BiMnO3 is characterized by a bandgap of 0.9 eV. The valence and conduction bands of Sr2Ti0.6Mn0.4O4 are separated by 1.8 eV.